| Material | E_g (eV) |
|---|---|
| Hg3Se2Br2 | 2.22 |
| C16H24Br2Cl2CuN2 | 2.09 |
| Nb2SC | 0 |
| Zr3Al3C5 | 0 |
| C2ReW | 0 |
| CeRh3C | 0 |
| Ta2C | 0 |
| C18H14N2O2S2 | 2.46 |
| C30H38N2O2S2 | 2.52 |
| NbC0.5 | 0 |